Experimental results

compound & method & unit cell \\
\hline
EuAgSeF (P4/nmm, powder) & experiment & a = 4.15 Å \\
C6H9O2N3 (P21, 105 K) & experiment & 8.9 Å³ per atom \\
Zn0.27Fe2.73O4 (Fd-3m) & experiment & a = 8.41 Å \\
GdCu (Pm-3m) & experiment & a = 3.5 Å, 21.5 Å³ per atom \\
SnPd (Pnma) & experiment & a = 6.13 Å, b = 3.87 Å, c = 6.32 Å, 18.7 Å³ per atom \\
Co (Fm-3m, nanostructure) & experiment & a = 3.54 Å \\
C9H11NS2 (P21/c, 200 K) & experiment & 10.1 Å³ per atom \\
C2HO2Br3 (C2/c, 133 K) & experiment & 19.5 Å³ per atom \\
Ta0.988Nb0.011W0.001C0.932 (Fm-3m) & experiment & a = 4.46 Å \\
URu2Si1.72P0.28 (I4/mmm, doped, tetragonal ThCr2Si2-type, 2 K) & experiment & a = 4.12 Å, c = 9.57 Å \\
Ca2MnWO6 (P21/c, powder, 10 K) & experiment & a = 5.45 Å \\
Nb0.3Ti0.7Se2 (P-3m1) & experiment & a = 3.52 Å, c = 6.06 Å \\